Experimental results

Co1.4Mn1.6Ga (F-43m, 5 K) was studied experimentally, and its saturation moment per atom equals 0.7225 μB.

As measured, DyCo10Mo2 (I4/mmm, 4.2 K) is found to have a saturation moment per atom of 0.02308 μB.

Ba2La2CoW2O12 (R-3, powder, 1.8 K) was studied experimentally, and its saturation moment per atom equals 0.1105 μB.

MnCo2Ge (Fm-3m, 5 K) was studied experimentally, and its saturation moment per atom equals 1.245 μB.

As measured, GdRh3C (Pm-3m, ceramic, cubic perovskite, 2 K) is found to have a saturation moment per atom of 1.368 μB.

As measured, MnAlCu2 (Fm-3m, 4 K) is found to have a saturation moment per atom of 0.9 μB.

Yb2Mn2O7 (Fd-3m, powder, 5 K) was studied experimentally, and its saturation moment per atom equals 0.8364 μB.

As measured, Mn(CrS2)2 (Fd-3m, 1.8 K) is found to have a saturation moment per atom of 0.1757 μB.

MnCoSb (Fm-3m) was studied experimentally, and its saturation moment per atom equals 1.333 μB.

As measured, Mn2CoGa (F-43m, polycrystal, 5 K) is found to have a saturation moment per atom of 0.5125 μB.

EuNiGe3 (I4mm, BaNiSn3-type tetragonal, 1.8 K) was studied experimentally, and its saturation moment per atom equals 1.4 μB.

YbGePt (Pnma, along b, 2 K) was studied experimentally, and its saturation moment per atom equals 0.1833 μB.

As measured, Y2NiMnO6 (P21/c, polycrystal, 5 K) is found to have a saturation moment per atom of 0.485 μB.

As measured, Pr0.7Sr0.3MnO3 (Pnma, powder, orthorhombic perovskite, 5 K) is found to have a saturation moment per atom of 0.6603 μB.

EuAuAs (P63/mmc, along c, 1.7 K) was studied experimentally, and its saturation moment per atom equals 2.533 μB.

As measured, EuZnGe (P63/mmc, hexagonal ZrBeSi-type, 1.8 K) is found to have a saturation moment per atom of 2.333 μB.